What is the band gap of Li₂SrGeS₄? It is around 3.75 eV.

The accepted value for the band gap of lithium iridate (Li₂IrO₃) is 0.34 eV.

Lanthanum fluorosulfide (LaSF) is known to have a band gap of around 2.8 eV.

LaMg₂ has no band gap: it is a metal.

LaRh₃ is a metal, with no band gap.

CoLa₃ is a metal ($E_g$ = 0 eV).

The band gap in lanthanum oxyiodide amounts to 4.82 eV.

The valence and conduction bands of La₃SnGa₅O₁₄ are separated by about 4.6 eV.

How wide is the band gap in lanthanum lutetium oxide (LaLuO₃)? It's about 5.6 eV.

AlLa is metallic, so its band gap is 0 eV.